Table 7. Band gap of some solids
Material	Eg (eV)
Li0.2Na0.8AsSe2	1.57
LiEuAsS3	2.0
K3Sm(AsS4)2	2.2
arsenic (As)	0.3